Values from experiment

As measured, CdP4 (P21/c) is found to have a unit cell of a = 5.27 Å, b = 5.19 Å, c = 7.66 Å. Rb2GdGaSi4O12 (C2/c, 293 K) was studied experimentally, and its unit cell equals 15.41 Å³ per atom. K2NaCa2TiSi7HO20 (P-1) was studied experimentally, and its unit cell equals 12.91 Å³ per atom. As measured, ReH12C6S3IO (P212121, 293 K) is found to have a unit cell of a = 8.922 Å, b = 10.091 Å, c = 13.676 Å, 12.83 Å³ per atom. As measured, Ce2Re3Si5 (P4/mnc, powder, tetragonal U2Mn3Si5-type, 300 K) is found to have a unit cell of a = 10.975 Å, c = 5.627 Å. As measured, Ti3AlC2 (P63/mmc, powder, hexagonal MAX phase (312)) is found to have a unit cell of a = 3.072 Å. K2Ag2SnSe4 (P2/c) was studied experimentally, and its unit cell equals 27.74 Å³ per atom. As measured, Sn1.01In0.01Ga0.01Te (Fm-3m, doped, cubic rock salt) is found to have a unit cell of a = 6.323 Å. AgCrSe2 (R3m, hexagonal delafossite-type, polar R3m) was studied experimentally, and its unit cell equals a = 3.68 Å, c = 21.225 Å. As measured, C5H8O2TeCl4 (P21/c, 193 K) is found to have a unit cell of 14.33 Å³ per atom. As measured, LaGa2 (P6/mmm) is found to have a unit cell of a = 4.32 Å, c = 4.416 Å, 23.79 Å³ per atom. Nb2P0.2As0.8C (P63/mmc, 293 K) was studied experimentally, and its unit cell equals a = 3.313 Å, c = 11.859 Å. As measured, Na2PtO3 (Fddd) is found to have a unit cell of a = 6.282 Å, b = 9.062 Å, c = 18.838 Å, 11.17 Å³ per atom. As measured, C31H16Br2N9 (P-1, 293 K) is found to have a unit cell of 12.22 Å³ per atom. TmCuB5O10 (Iba2) was studied experimentally, and its unit cell equals a = 6.22 Å, b = 8.447 Å, c = 12.66 Å, 9.78 Å³ per atom. RbMnAs (P4/nmm, powder, 10.6 K) was studied experimentally, and its unit cell equals a = 4.4 Å. MnPH11C4NO7 (P21/c, 273 K) was studied experimentally, and its unit cell equals 8.44 Å³ per atom. SbCl5 (P63/mmc) was studied experimentally, and its unit cell equals a = 7.414 Å, c = 7.94 Å. As measured, Lu2FeS4 (Fd-3m) is found to have a unit cell of a = 10.807 Å, 22.54 Å³ per atom. YAl2.997Cr0.003B4O12 (R32, 300 K) was studied experimentally, and its unit cell equals a = 9.282 Å. As measured, Cs2PO3F (Pnma, 240 K) is found to have a unit cell of a = 8.308 Å, b = 6.381 Å, c = 11.036 Å, 20.90 Å³ per atom. KTi2BiO6 (P4mm) was studied experimentally, and its unit cell equals a = 3.929 Å, c = 3.978 Å. Na2Ti3Cl8 (R3m) was studied experimentally, and its unit cell equals a = 6.991 Å, c = 20.311 Å, 22.04 Å³ per atom. As measured, Na2MgScF7 (Imma, powder) is found to have a unit cell of a = 7.34 Å, b = 10.43 Å, c = 7.55 Å. NpH2 (Fm-3m) was studied experimentally, and its unit cell equals a = 5.343 Å. RbCu3S2 (C2/m, 294 K) was studied experimentally, and its unit cell equals a = 14.813 Å, b = 3.941 Å, c = 8.364 Å. As measured, Mg14Ge5O24 (Pbam) is found to have a unit cell of a = 10.231 Å, b = 14.52 Å, c = 5.947 Å, 10.27 Å³ per atom. C10H6N2S3 (P21, 293 K) was studied experimentally, and its unit cell equals 12.43 Å³ per atom. As measured, CaSiGe (R-3m, 6-layer polytype) is found to have a unit cell of c = 30.6 Å. Ti0.942Fe1.902Mo0.156 (P63/mmc) was studied experimentally, and its unit cell equals a = 4.81 Å, c = 7.91 Å. As measured, ScPd3 (Pm-3m) is found to have a unit cell of a = 3.969 Å, 15.63 Å³ per atom. EuCuP (P63/mmc, powder, 300 K) was studied experimentally, and its unit cell equals a = 4.12 Å, c = 8.194 Å.